Experimental results

compound, source, unit cell
"C10H8AgClN2 (C2/c, 298 K)", experimental, 10.4 Å³ per atom
"Nd3TiSb5 (P63/mcm, 295 K)", experimental, "a = 9.35 Å, c = 6.2 Å, 26.1 Å³ per atom"
Bi2WO6 (C2/m), experimental, 14.4 Å³ per atom
"C9H8O (P-1, 293 K)", experimental, 9.8 Å³ per atom
N1.66H6.64K1.34AlF6 (Fm-3m), experimental, a = 8.72 Å
TlSbO3 (P6322), experimental, "a = 5.31 Å, c = 14.25 Å, 17.4 Å³ per atom"
KEu(FeAs)4 (I4/mmm), experimental, "a = 3.87 Å, c = 12.96 Å"
LaF3 (P63/mmc), experimental, "a = 4.15 Å, c = 7.35 Å, 13.7 Å³ per atom"
"Al1.995Fe0.005SiO5 (Pnma, 296 K)", experimental, a = 7.67 Å
Ca2Al4Si4H10O21 (C2/c), experimental, 10.7 Å³ per atom
"Fe2P (P-62m, 85 K)", experimental, "a = 5.88 Å, c = 3.44 Å, 11.4 Å³ per atom"
Cu0.96Zn0.04InTe2 (I-42d), experimental, "a = 6.22 Å, c = 12.36 Å"